BaPb₃ has no band gap: it is a metal.

BaNb₂O₆ exhibits a band gap of around 3.77 eV.